Laboratory data

ScP (Fm-3m, 298 K) was studied experimentally, and its formation enthalpy equals -343 kJ/mol.

As measured, YbMg2 (P63/mmc) is found to have a formation enthalpy of -40.49 kJ/mol.

As measured, Co3O4 (Fd-3m, 298 K) is found to have a formation enthalpy of -892 kJ/mol.

SrAl2O4 (P21, 298 K) was studied experimentally, and its formation enthalpy equals -2325 kJ/mol.